formula & method & Young's modulus [GPa] \\
\hline
Ti2AlC (P63/mmc, 300 K) & experiment & 278 \\